The gap is 1.6 eV for cadmium chromium sulfide (CdCr₂S₄) and 2.05 eV for Tl₂Hg₃S₄.